Table 9. Forbidden gap of some solids
Material	Eg (eV)
CsNbWO6	3.5
ytterbium sesquioxide (Yb2O3)	4.9